When Pt0.8Mo0.2 (Fm-3m, nanostructure) is measured, the unit cell is a = 3.91 Å. When Zn3P2H14C4N10O10 (P21/c, 296 K) is measured, the unit cell is 9.23 Å³ per atom. When Re2N2ClF9 (Pnma) is measured, the unit cell is a = 14.4 Å, b = 8.48 Å, c = 7.76 Å, 16.92 Å³ per atom. When NdP2H2CO6 (C2/m, 100 K) is measured, the unit cell is 11.98 Å³ per atom. When TiCd (P4/nmm) is measured, the unit cell is a = 2.904 Å, c = 8.954 Å, 18.88 Å³ per atom. When NaLa6OsI12 (R-3) is measured, the unit cell is a = 16.165 Å, c = 11.162 Å, 42.10 Å³ per atom. Researchers measured LaSc3B4O12 (Cc) and found that its unit cell is 11.10 Å³ per atom. Researchers measured In2O3 (R-3c, nanostructure) and found that its unit cell is a = 5.487 Å, c = 14.509 Å. When Cs6UMo4O18 (P-1) is measured, the unit cell is 22.39 Å³ per atom. Researchers measured SrMnBi2 (I4/mmm, 295 K) and found that its unit cell is a = 4.577 Å, c = 23.141 Å. Researchers measured NbSeCl3 (P2/c, 293 K) and found that its unit cell is 25.03 Å³ per atom. Researchers measured Rb2Ti2O5 (C2/m, monoclinic layered K2Ti2O5-type, 150 K) and found that its unit cell is a = 11.346 Å, b = 3.82 Å, c = 6.97 Å. Researchers measured Li1.25Al0.25Ti1.5O4 (Fd-3m, ceramic, cubic spinel) and found that its unit cell is a = 8.346 Å. When CaPtIn2 (Cmcm) is measured, the unit cell is a = 4.396 Å, b = 10.438 Å, c = 7.812 Å. When Er2Ni12As7 (P-6) is measured, the unit cell is a = 9.351 Å, c = 3.798 Å, 13.69 Å³ per atom. When OsSe2 (Pa-3) is measured, the unit cell is a = 5.946 Å, 17.52 Å³ per atom. Researchers measured V2H9C3N3O2F6 (P2221, 93 K) and found that its unit cell is a = 3.861 Å, b = 6.664 Å, c = 19.84 Å, 10.21 Å³ per atom. When C16H12NiO12 (P-1, 298 K) is measured, the unit cell is 9.52 Å³ per atom. When H3C2SN (P63/m, 293 K) is measured, the unit cell is a = 8.898 Å, c = 6.947 Å, 11.34 Å³ per atom. Researchers measured C5H4O (P-1, 298 K) and found that its unit cell is 10.25 Å³ per atom. When TiCl3 (P63/mcm, powder) is measured, the unit cell is a = 6.27 Å, c = 5.82 Å. Researchers measured NbFeO4 (P42/mnm) and found that its unit cell is a = 4.7 Å, c = 3.046 Å. Researchers measured Tl2CuPbN6O12 (Fm-3) and found that its unit cell is a = 10.734 Å, 14.06 Å³ per atom. When In2P2O7 (P21/c) is measured, the unit cell is 14.54 Å³ per atom.